La(CoB)2 is metallic, so its band gap is 0 eV.

BP is a semiconductor whose band gap is 2.0 eV.

B6Si is a semiconductor with a band gap of 0.5 eV.

Nb3B2 is metallic, so its band gap is 0 eV.